Laboratory data

Cs2LiNbS4 (P-1) | experimental | unit cell 30.37 Å³ per atom
Sn4Pd (Ccce) | experimental | unit cell a = 6.442 Å, b = 11.445 Å, c = 6.389 Å
C11H11ClS (P-1, 120 K) | experimental | unit cell 9.95 Å³ per atom
Pb2CCl2O3 (P4/mbm) | experimental | unit cell a = 8.125 Å, c = 8.86 Å, 18.28 Å³ per atom
TiP2H4O9 (P21/c) | experimental | unit cell 10.18 Å³ per atom
AlBiCl6 (P21/c) | experimental | unit cell 29.79 Å³ per atom
C5H8Br3InP (Pm, 120 K) | experimental | unit cell 16.33 Å³ per atom
H4C6SeN2 (P21/c, 291 K) | experimental | unit cell 12.63 Å³ per atom
LuBO3 (R-3c) | experimental | unit cell a = 4.915 Å, c = 16.212 Å, 11.31 Å³ per atom
Eu21Cd4Bi18 (C2/m, 120 K) | experimental | unit cell 33.44 Å³ per atom
Ba2NiOsO6 (Fm-3m, powder, 4 K) | experimental | unit cell a = 8.03 Å
SrV2P2O10 (Fdd2, powder, face-centered orthorhombic) | experimental | unit cell a = 12.008 Å, b = 15.924 Å, c = 7.207 Å
Nb3Sn (Pm-3n) | experimental | unit cell a = 5.282 Å, 18.42 Å³ per atom
Ba3.12Sr0.88Bi2O (I4/mmm) | experimental | unit cell a = 5.223 Å, c = 18.44 Å
La0.40Sm0.40Dy0.42Er0.40Nd0.38O3 (Ia-3, powder, C-type bixbyite, 300 K) | experimental | unit cell a = 10.903 Å
Rh0.41Pd0.59 (Fm-3m, nanostructure) | experimental | unit cell a = 3.856 Å
Ce3Zn22 (I41/amd) | experimental | unit cell a = 8.94 Å, c = 21.33 Å, 17.05 Å³ per atom
Sr0.91Yb0.075Er0.015F2.09 (Fm-3m, doped, fluorite) | experimental | unit cell a = 5.735 Å
GdDyYNi3 (Pnma, 295 K) | experimental | unit cell a = 7.078 Å, b = 4.173 Å, c = 5.467 Å
YMo3B7 (Pnma, powder) | experimental | unit cell a = 11.014 Å, b = 3.102 Å, c = 12.86 Å
La3InCoS7 (P63) | experimental | unit cell a = 10.131 Å, c = 6.276 Å
Ti3Au0.5Pt0.5 (Pm-3n) | experimental | unit cell a = 5.062 Å
Rb3CoNCl4O3 (Pnma, 173 K) | experimental | unit cell a = 9.318 Å, b = 10.073 Å, c = 12.442 Å, 24.33 Å³ per atom
Al3Sc0.79Y0.21 (Pm-3m) | experimental | unit cell a = 4.138 Å